Ca2ZnN2
Energy gap: 1.6 eV

LiZnP
Energy gap: 2.04 eV

ZnI2
Energy gap: 4.75 eV

Cu2.07Zn1.06Ge0.86Si0.10Se4
Energy gap: 1.36 eV

ZnIn2Se4
Energy gap: 1.82 eV

ZrZn2
Energy gap: 0 eV

Zn3Ta2O8
Energy gap: 4.5 eV

UIr2Zn20
Energy gap: 0 eV

Zn0.83Cd0.17Se
Energy gap: 2.49 eV

ZnTe
Energy gap: 2.26 eV